| Crystal | Energy gap (eV) |
|---|---|
| Cd4SiS6 | 2.75 |
| CdHgC4(SN)4 | 3.27 |